Band gap
- Ga₄Pb₄GeS₁₂: 2.35 eV
- AgPbBiTe₃: 0.28 eV
- Pb₂GeS₄: 2.29 eV
- Pb₃Yb: 0 eV
- Ca₃PbN: 0 eV
- plumbous iodide: 2.32 eV